Rb2Sn4S9
Band gap: 2.56 eV

CsSnBr0.99Cl2.01
Band gap: 2.42 eV

Na4SnSe4
Band gap: 2.17 eV

Mg2SnS4
Band gap: 2.05 eV